The accepted value for the band gap of K7NbAs4 is 1.8 eV. Another example is NbCu3Se4, with a band gap of 2.14 eV.